Consider Ag₂S (monoclinic), which has a band gap of around 1.0 eV. Consider CuLaPbS₃, which has a band gap of 1.5 eV. Take the band gap of CuSbPbS1.5Se1.5 to be 1.06 eV. For MoWS₄, Eg = 1.4 eV.